The band gap is 0 eV for TaB, 0 eV for Fe5SiB2, 0 eV for TbB12 and 7.42 eV for CsB3O5.